YbAl3 (Pm-3m, polycrystal, (210) face, 6.7 K): Position of the surface-related tunnelling resonance on the reconstructed (210) facet, as sample bias relative to the Fermi level (negative means occupied), assigned to near-surface Yb of lowered valence; the bulk-related Kondo peak on this facet is at -28.4 mV. It is a level's position in a metal, not a band gap | measured | value -102 mV